The band gap of PbFe2Te4 is around 0.55 eV.

CuGaSe0.75Te1.25 has a 1.44 eV band gap.

$E_g$(Ga2SeTe2) = 1.27 eV.

Cd0.95Be0.05Te's band gap is 1.64 eV.